FeSn has a band gap of 0 eV. It is a metal.

It takes approximately 2.07 eV to lift an electron across the band gap of Cs2NaFeCl6.

The conduction band of FeCr2O4 lies 2.5 eV above its valence band.

FeC2(SN)2 possesses a band gap of around 3.2 eV.